The valence and conduction bands of ZnCu1.6Ag0.4SnSe4 are separated by about 0.95 eV. AgCdAsS₃ and AgGaS₂ have band gaps of 2.2 and 2.7 eV, respectively. The conduction band of AgAsS₂ lies 2.08 eV above its valence band.